Tl4SiSe4 is a semiconductor whose band gap is 1.7 eV. PbSeO4 is characterized by a band gap of 4.3 eV. Going from Sn2SbSe2I3 to BaCuSeF, the band gap rises from 1.22 eV to 3.0 eV.